Rb3AuP2Se8
Bandgap: 2.22 eV

RbSnAsS5
Bandgap: 2.07 eV

RbCl
Bandgap: 8.29 eV

Rb2Hg3Sn2S8
Bandgap: 2.4 eV

Rb
Bandgap: 0 eV

RbHgSbSe3
Bandgap: 1.75 eV